Some typical values of the bandgap are 2.27 eV for Bi₂Zr₂O₇, 0 eV for CsBiC₄, 3.1 eV for Bi₄Ti₃O₁₂, 3.5 eV for LiTa₃(Bi₂O₇)₂, 2.6 eV for YbV₂BiO₈, 0.28 eV for AgPbBiTe₃, 0.1 eV for BiBr0.5I0.5, 0.17 eV for Mn(BiTe₂)₂, 2.35 eV for BiFeWO₆ and 3.6 eV for BiOF.